LaPt5
Band-gap energy: 0 eV

Au0.5Pt0.5
Band-gap energy: 0 eV

SrPt2
Band-gap energy: 0 eV

BaSbPt
Band-gap energy: 0 eV

LaPt2Ge2
Band-gap energy: 0 eV

PtTa
Band-gap energy: 0 eV

PtS2
Band-gap energy: 0.95 eV

Bi2Pt
Band-gap energy: 0 eV

PtGe2
Band-gap energy: 0 eV

Pt2Y
Band-gap energy: 0 eV